- Y2O3 (C2/m, powder): unit cell (lab-measured) a = 13.892 Å, b = 3.494 Å, c = 8.614 Å
- Rb0.5Cs1.5PdC2 (P-3m1, 295 K): unit cell (lab-measured) c = 5.297 Å